What is the band gap of Ru2Ge3 (high-temperature)? It is about 0.34 eV. For Ag4Ge, the band gap is zero. It takes approximately 3.6 eV to lift an electron across the band gap of Li4CdGe2S7. With a band gap of 6.0 eV, Ca3Al2Ge3O12 is an insulator. Na2In2GeSe6 exhibits a band gap of around 2.47 eV. V3Ge2 is a metallic conductor, and has no band gap. BaCu2Ge0.3Sn0.7Se4 is a semiconductor whose band gap is 1.57 eV. Pb2GeSe4's band gap is 1.42 eV. Tl2GeTe5 ($E_g$ = 0.17 eV) is a narrow-gap material. Li2Ga2GeS6 ($E_g$ = 3.51 eV) is a wide-gap material.